The band gap is 2.42 eV for CsSnBrCl₂, 3.84 eV for La₃WO₆Cl₃, 1.14 eV for Y₂Cl₃, 3.34 eV for Pr₃WO₆Cl₃, 0.9 eV for Rb₄CuSb₂Cl₁₂, 2.07 eV for Cs₃Bi₂I₆Cl₃, 2.35 eV for BiSbYO₄Cl, 0.7 eV for RhTeCl, 2.5 eV for CsTl0.9Cl3 and 3.2 eV for Hg₃Se₂Cl₂.